Laboratory data

In the laboratory, BaZrO3 (Pm-3m) shows a melting point of 2923 K.

In the laboratory, BeCo (Pm-3m) shows a melting point of 1693 K.

In the laboratory, CaSiO3 (C2/c) shows a melting point of 1813 K.

In the laboratory, InTe (I4/mcm) shows a melting point of 968 K.

According to lab measurements, GdCrO3 (Pnma) has a melting point of 2670 K.

In the laboratory, Ho (P63/mmc) shows a melting point of 1747 K.

According to lab measurements, YbAu3 (Pmmn) has a melting point of 1423 K.

According to lab measurements, NbSi2 (P6222) has a melting point of 2208 K.

According to lab measurements, CsCN5O2 (C2/c) has a melting point of 431 K.

According to lab measurements, Sr2AlNbO6 (Fm-3m) has a melting point of 2063 K.

In the laboratory, La2Zr2O7 (Fd-3m) shows a melting point of 2568 K.

In the laboratory, C18H32N2O4Zn (P2/c) shows a melting point of 313 K.

In the laboratory, C22H2F10O2S3 (P-1) shows a melting point of 487 K.

According to lab measurements, GdScO3 (Pnma) has a melting point of 2423 K.

In the laboratory, Zr (Im-3m) shows a melting point of 2127 K.

According to lab measurements, La2Pd3Ge5 (Ibam) has a melting point of 1331 K.

According to lab measurements, Dy (Im-3m) has a melting point of 1685 K.

In the laboratory, Pm2O3 (Im-3m) shows a melting point of 2592 K.

According to lab measurements, K2CrO4 (P63/mmc, powder) has a melting point of 1250 K.

In the laboratory, SCl2O (P21/c) shows a melting point of 169 K.

In the laboratory, C2H8MgN2O4S2 (P21/c, powder) shows a melting point of 417 K.

According to lab measurements, C4N6O7 (P212121) has a melting point of 336 K.

According to lab measurements, MgF2 (P42/mnm) has a melting point of 1536 K.

In the laboratory, Ca (Im-3m) shows a melting point of 1112 K.

In the laboratory, TbScO3 (Pnma) shows a melting point of 2368 K.

In the laboratory, Sb2Te3 (R-3m) shows a melting point of 893.1 K.

In the laboratory, KSbO3 (R-3, powder) shows a melting point of 1683 K.

According to lab measurements, Ra (Im-3m) has a melting point of 973 K.

In the laboratory, Rb (Im-3m) shows a melting point of 312 K.

According to lab measurements, CeBr3 (P63/m) has a melting point of 1005 K.

According to lab measurements, Cs3MnBr5 (I4/mcm, powder) has a melting point of 763 K.

In the laboratory, Y5Sn3 (P63/mcm) shows a melting point of 2213 K.